Ag1.5Cu1.5PS4 (E_g = 2.37 eV) is a semiconductor. E_g(trizinc diphosphide (Zn3P2)) = 1.5 eV. KBiP2S6 exhibits a band gap of 2.3 eV. The band gap is 3.85 eV in BiPO4 (P21/c), against 3.76 eV in SrSn(PO4)2. Diiron phosphide (Fe2P) is a metal, with no band gap. Consider V2PO5, which has a band gap of approximately 0.48 eV. For NaGe3P3, E_g = 2.06 eV. Cd2P3Cl's band gap is approximately 1.87 eV. Another example is potassium pentadecaphosphide, with a band gap of 1.8 eV.